Measured properties

## Li3PO4 (Pmn21, powder, 298.15 K)
Experimental results
formation enthalpy: -2100 kJ/mol

## MoS2 (P63/mmc)
Experimental results
formation enthalpy: -276 kJ/mol